The bandgap is 0.9 eV for In4S5, 2.0 eV for In2S3, 2.0 eV for RbEuAsS3, 2.72 eV for CdSnSBr2, 1.73 eV for Hf3SeS5, 2.21 eV for Ba2Cd2Cu2S5, 2.56 eV for LaSO, 3.1 eV for Na2ZnSnS4, 2.15 eV for CsCuTeS3 and 2.4 eV for KAgTeS3.